Table 6. Band gap of some solids
Material	$E_g$ (eV)
PbO (tetragonal)	1.9
La₃Rh₄Pb₁₃	0
SnPbO₃	2.8
SnTe(PbSe)₄	0.14
CsPbBr0.9Cl2.1	2.72
PbClF	5.2